LuPO4
Band gap: 8.27 eV

CdP4
Band gap: 1.0 eV

TlSbP2S6
Band gap: 2.34 eV

Tl3PS4
Band gap: 2.2 eV

LaCd3P3
Band gap: 0.73 eV

CdAg2(PS3)2
Band gap: 2.49 eV

LaNi2P2
Band gap: 0 eV

BP
Band gap: 2.0 eV

AlPO4
Band gap: 8.1 eV

GaAs0.4P0.6
Band gap: 2.1 eV